For LaSbSe₂O, $E_g$ = 1.0 eV. Na₂MnGe₂Se₆ exhibits a band gap of about 1.93 eV. For CsPbPSe₄, the band gap is approximately 2.08 eV. Hg0.316Cd0.684Se is a semiconductor whose band gap is approximately 1.03 eV. Cu₂I₂Se₆'s band gap is 1.95 eV. It takes 1.51 eV to lift an electron across the band gap of CdIn₂Se₄ (α).